Values from experiment

| formula | unit cell, experimental |
|---|---|
| RhSn (P213) | a = 5.122 Å |
| CN3SO2F3 (P21/c, 150 K) | 14.50 Å³ per atom |